Sr is a metal ($E_g$ = 0 eV).

The accepted value for the band gap of Sr2Ni0.8Zn0.2TeO6 is approximately 3.76 eV.

Li2SrSiS4 is known to have a band gap of about 3.94 eV.

SrNb2V2O11 possesses a band gap of 2.01 eV.

Take the band gap of Ba1.25Sr0.75ZnWO6 to be 3.34 eV.

Sr2ZnMoO6 is characterized by a band gap of approximately 2.7 eV.